What is the band gap of PbVO₃Cl? It is about 2.25 eV. For CsPbPSe₄, Eg = 2.08 eV. The band gap of Pb₃Na is 0 eV, as it is metallic. For Pb₃Y, the band gap is zero. Pb₂GeSe₄ is known to have a band gap of 1.42 eV. CsPb₂Br₅ is known to have a band gap of approximately 3.4 eV. The accepted value for the band gap of Cs₄PbI₆ is around 3.38 eV. Pb₂Pd has a band gap of 0 eV. It is a metal. Eg(Pb₇Bi₄Se₁₃) = 0.29 eV. PbTe0.55Se0.35S0.1 possesses a band gap of around 0.32 eV.